Hg2TeBr3
Gap: 2.03 eV

stannous bromide
Gap: 3.4 eV

BiOBr0.625I0.375
Gap: 1.84 eV

CsPbBrCl2
Gap: 2.88 eV

CsSnIBr2
Gap: 1.65 eV

Cs2SnCl2.35Br3.65
Gap: 3.4 eV